| Material | E_g (eV) |
|---|---|
| La2NiGe3 | 0 |
| NdNiO3 | 0.2 |
| La2Ni2In | 0 |
| PrNi5 | 0 |
| LaNiAl | 0 |
| LaNiAsO | 0 |